Ta5Ge3
Band gap: 0 eV

Pb0.6Ge0.4Se
Band gap: 0.4 eV

lithium magnesium germanate
Band gap: 5.47 eV

Li2HgGeSe4
Band gap: 2.27 eV

CsBa2GeS4Cl
Band gap: 3.33 eV

magnesium metagermanate
Band gap: 5.68 eV

Ag4Ge
Band gap: 0 eV

GeS0.63Se0.37
Band gap: 1.42 eV

Cu0.68Ga0.64Ge0.35S2
Band gap: 2.3 eV

La3Ge2S8I
Band gap: 3.1 eV